Bandgap
- Gd3WO6Cl3: 3.65 eV
- Gd2TiZnO6: 3.8 eV
- gadolinium sulfofluoride (GdSF): 2.53 eV
- GGG (Gd3Ga5O12): 5.7 eV